CaIn2S4 is known to have a band gap of about 1.98 eV. The accepted value for the band gap of RbSnAsS5 is about 2.07 eV. Eg(MgAl2S4) = 4.14 eV. CuBS2 has a band gap of 3.61 eV. It takes around 1.51 eV to lift an electron across the band gap of Tl4Sn5S12. Na2BaSnS4 has a 3.27 eV band gap.